- Nb3Pt (Pm-3n, polycrystal): unit cell (measured) a = 5.15 Å
- TiO2 (I41/amd, powder): unit cell (measured) a = 3.8 Å
- SrHfF6 (P21/c, 293 K): unit cell (measured) 15.9 Å³ per atom
- TbInAg2 (Fm-3m): unit cell (measured) a = 6.93 Å, 20.8 Å³ per atom
- Tb2Ti2O7 (Fd-3m, cubic pyrochlore, 142 K): unit cell (measured) a = 10.14 Å
- Ca0.97Ti0.52Si1.5O5 (C2/c): unit cell (measured) a = 6.46 Å
- BaFe2O4 (Cmc21): unit cell (measured) a = 8.44 Å, b = 19 Å, c = 5.38 Å, 15.4 Å³ per atom
- LiSbO3 (R-3, powder): unit cell (measured) c = 14.57 Å
- HgH10C6O2 (P21/c, 173 K): unit cell (measured) 10.1 Å³ per atom
- Ta2Mo2O11 (R-3m): unit cell (measured) a = 5.63 Å, c = 25.14 Å
- C14H14B2N2NiO8S4 (P-1, 298 K): unit cell (measured) 11.3 Å³ per atom
- Si2Ni5P3 (Pbca): unit cell (measured) a = 4.93 Å, b = 34.14 Å, c = 5.94 Å, 12.5 Å³ per atom
- C6H3NClF5 (P-1, 173 K): unit cell (measured) 12.8 Å³ per atom
- H0.46VO2 (Pnnm, doped, orthorhombic O1a (metallic)): unit cell (measured) a = 4.49 Å, b = 4.7 Å, c = 2.88 Å
- Tl2B2Se7 (C2/c): unit cell (measured) 25.4 Å³ per atom
- Sb (Cmce, film, 1 layer, 295 K): unit cell (measured) c = 4.86 Å
- Zn3P3C6N2O12 (P212121, 298 K): unit cell (measured) a = 8.26 Å, b = 11.1 Å, c = 16.41 Å, 14.5 Å³ per atom
- Li2RuO3 (C2/m, 100 K): unit cell (measured) a = 5.02 Å, b = 8.76 Å
- Fe2S3O12 (P21/c): unit cell (measured) 12.1 Å³ per atom
- PrP2H2CO6 (C2/m, 100 K): unit cell (measured) 12.2 Å³ per atom
- GdTaO4 (P2/c): unit cell (measured) b = 5.52 Å
- Li2GaIr (Fm-3m): unit cell (measured) a = 6.04 Å, 13.8 Å³ per atom
- YV6Sn6 (P6/mmm, MgFe6Ge6-type hexagonal, 300 K): unit cell (measured) a = 5.52 Å, c = 9.17 Å
- Sc2FeS4 (Fd-3m): unit cell (measured) a = 10.5 Å, 20.7 Å³ per atom
- CuN2O6 (Pmn21): unit cell (measured) a = 11.12 Å, b = 5.05 Å, c = 8.28 Å, 12.9 Å³ per atom
- YCo2 (Fd-3m): unit cell (measured) a = 7.22 Å
- Pr3Si2S8Cl (C2/c): unit cell (measured) 23.0 Å³ per atom
- LiCdBO3 (P-1): unit cell (measured) 11.0 Å³ per atom
- LiBH6C4N2F4 (P21/c, 268 K): unit cell (measured) 12.7 Å³ per atom
- CdH9C4N3O6 (R-3c, 300 K): unit cell (measured) a = 9.21 Å, c = 19.61 Å, 10.4 Å³ per atom
- SrAlGeH (P3m1, powder): unit cell (measured) c = 4.97 Å
- C8H16Au2N8Zn (C2/m, 293 K): unit cell (measured) 11.2 Å³ per atom